Task: give the experimental result for GaS0.27Se0.73 (P-6m2, in the basal plane, 85 K).
Answer: hole mass 1.1 m_e